Table 1. Gap of some solids
Material	E_g (eV)
manganese(II) fluoride	9.0
CaMnBi2	0
KMnCuTe2	0.95
manganese aluminum boride (Mn2AlB2)	0
ErMn6Sn6	0
Mn3Ge	0